composition, source, unit cell
Gd5Ga3 (P4/ncc), lab-measured, "a = 7.716 Å, c = 14.223 Å, 26.46 Å³ per atom"
"Ba2B11H7O22 (P-1, 296 K)", lab-measured, 10.26 Å³ per atom